Measured properties

Q: What unit cell has been measured for YH2 (Fm-3m, fcc (beta phase, fluorite type), 300 K)?
A: a = 5.2 Å.

Task: give the experimental result for Na4Al3Si3IO12 (P-43n, 293 K).
Answer: unit cell a = 9.03 Å, 16.0 Å³ per atom

Q: What unit cell has been measured for Ba2Mn2Bi2O (P63/mmc)?
A: a = 4.8 Å, c = 20.1 Å, 28.7 Å³ per atom.

Task: give the experimental result for K2MnH4S2O10 (P-1).
Answer: unit cell 11.9 Å³ per atom

Task: give the experimental result for Gd3Sn3Au7 (P63/m, 296 K).
Answer: unit cell a = 8.19 Å, c = 9.41 Å, 21.0 Å³ per atom

Task: give the experimental result for KSiHO3 (Cmce).
Answer: unit cell a = 11.54 Å, b = 9.69 Å, c = 11.24 Å, 13.1 Å³ per atom

Q: What unit cell has been measured for SrGa2H2 (P-3m1)?
A: a = 4.39 Å, c = 4.7 Å, 15.7 Å³ per atom.

Task: give the experimental result for Ba2CaWO6 (I4/m).
Answer: unit cell a = 5.93 Å, c = 8.4 Å, 14.8 Å³ per atom

Q: What unit cell has been measured for Cr3C (Pnma)?
A: a = 5.12 Å, b = 6.8 Å, c = 4.58 Å.

Task: give the experimental result for Ca2BiAsO6 (Cmc21).
Answer: unit cell a = 8.88 Å, b = 11.97 Å, c = 5.55 Å, 14.7 Å³ per atom

Task: give the experimental result for Lu4Ge6Ru7 (Im-3m).
Answer: unit cell a = 8.24 Å, 16.4 Å³ per atom

Task: give the experimental result for Ca3TiBe2Si2As6O20 (P-3c1).
Answer: unit cell a = 8.32 Å, c = 15.26 Å, 13.5 Å³ per atom

Task: give the experimental result for Ba2V3BiO11 (P21/c).
Answer: unit cell 15.4 Å³ per atom

Task: give the experimental result for ZnRh (Pm-3m).
Answer: unit cell a = 3.01 Å

Q: What unit cell has been measured for C3H5O2N3 (P-1, 293 K)?
A: 9.1 Å³ per atom.

Task: give the experimental result for RbCuUS3 (Cmcm, 153 K).
Answer: unit cell b = 14.4 Å

Q: What unit cell has been measured for WSi2 (I4/mmm)?
A: c = 7.83 Å.

Task: give the experimental result for La2CoTiO6 (P21/c, powder, 295 K).
Answer: unit cell a = 5.56 Å, b = 5.57 Å

Task: give the experimental result for NdTlAg2S3 (Pnma, 296 K).
Answer: unit cell a = 13.81 Å, b = 4.16 Å, c = 11.4 Å, 23.4 Å³ per atom

Task: give the experimental result for Tm2Be2SiO7 (P-421m, powder, 295 K).
Answer: unit cell a = 7.25 Å

Q: What unit cell has been measured for PH6CNO3 (Pbca, 85 K)?
A: a = 8.98 Å, b = 9.19 Å, c = 10 Å, 8.6 Å³ per atom.

Task: give the experimental result for Sb2S3 (Pnma).
Answer: unit cell a = 11.3 Å, b = 3.83 Å, c = 11.23 Å, 24.3 Å³ per atom

Task: give the experimental result for Ba2Cu3Cl2O4 (I4/mmm).
Answer: unit cell a = 5.52 Å, c = 13.81 Å, 19.1 Å³ per atom

Task: give the experimental result for Te2Br0.65I0.35 (Pnma, 293 K).
Answer: unit cell a = 15.14 Å, b = 4.05 Å, c = 13.19 Å